| Crystal | Band gap (eV) |
|---|---|
| Ca2.5Sr0.5Ti2O7 | 3.9 |
| Ca₅Mg₄(VO₄)₆ | 2.59 |
| Ca₃AlSb₃ | 0.65 |
| Ba0.928Ca0.072Si2 | 1.17 |